| Material | Eg (eV) |
|---|---|
| Sr3Sc2Ag2Se2O5 | 2.4 |
| Sr2CaTeO6 | 3.75 |
| Sr(SbO3)2 | 5.0 |
| SrCdGeSe4 | 1.9 |